Values from experiment

Q: What quadrupole coupling has been measured for Ca(HO)2 (P-3m1, for ⁴³Ca, by solid-state nuclear magnetic resonance, on a powder, for Ca)?
A: 2.6 MHz.

Q: What quadrupole coupling has been measured for Al2O3 (R-3c, for ²⁷Al, by nuclear magnetic resonance, on a single crystal, for Al)?
A: 2.4 MHz.

Q: What quadrupole coupling has been measured for NbB2 (P6/mmm, for ⁹³Nb, by nuclear magnetic resonance, on a powder, for Nb)?
A: 34 MHz.